What is the bandgap of CuGa0.3Al0.7O2? It is 2.1 eV.

LiGaS2 is a wide-gap material with a bandgap of about 4.15 eV.